The forbidden gap of Ga2Se3 (sphalerite) is 1.98 eV.

The accepted value for the forbidden gap of MnCu2GeSe4 is about 1.48 eV.

Another example is Hg3Se2Cl2, with a forbidden gap of 3.2 eV.

For Pb0.88Ge0.12Se, Eg = 0.28 eV.

SrSe exhibits a forbidden gap of about 3.81 eV.

Ba4SiSb2Se11 is a semiconductor whose forbidden gap is approximately 1.43 eV.

RuSe2 has a 0.9 eV forbidden gap.

The conduction band of BaV2SeO8 lies approximately 2.13 eV above its valence band.

The forbidden gap in Mg2GeSe4 amounts to 2.02 eV.

The forbidden gap in Tl2Hg3Se4 amounts to 1.57 eV.